Experimental results

formula, source, value [1/GPa]
"Zr (P63/mmc, polycrystal): Initial slope d(a/a0)/dP of the relative a lattice constant of hcp Zr with hydrostatic pressure, the linear term of a quadratic fit (negative = a shrinks)", experimental, -0.00372
"CdCO3 (R-3c, powder, 295 K): Mean linear compressibility of the hexagonal c axis, -d(c/c0)/dP, between 4 and 10 GPa at room temperature (positive means c shrinks under pressure)", experimental, 0.0057
"GaAgO2 (R-3m, 3-layer polytype, powder, 295 K): Pressure slope of the axial ratio of delafossite AgGaO2, d(c/a)/dP, from 1.7 to 9.7 GPa at room temperature, with c/a = 6.191 at zero pressure (positive means c/a rises under compression)", experimental, 0.0055
"Ti2InC (P63/mmc, powder, 295 K): Linear coefficient β of the relative lattice constant a under quasi-hydrostatic pressure, in the fit a/a0 = 1 + βP + γP² from 0 to 53 GPa at room temperature (γ = +3.2e-6 per GPa²); negative means a shrinks on compression", experimental, -0.0014
"GaSe (P-6m2, epsilon (2H) layered polytype, 294 K): E' rigid-layer shear mode, initial dlnv/dP", experimental, 0.234